BaPS3 is known to have a band gap of 4.3 eV. RbTiPO5 is a wide-gap material with a band gap of approximately 3.35 eV. It takes about 3.62 eV to lift an electron across the band gap of Sn3PO5F. Ag6Ge10P12 has a band gap of 0.76 eV. BaOs4P12 has a band gap of 0 eV. It is a metal. Ag7PbP3S12 is a semiconductor whose band gap is about 2.09 eV. Zinc phosphide is known to have a band gap of 1.5 eV. The valence and conduction bands of sodium thiophosphate are separated by 4.05 eV. Take the band gap of lithium nickel phosphate (LiNiPO4) to be 5.1 eV. Lithium hexathiohypodiphosphate exhibits a band gap of 3.74 eV.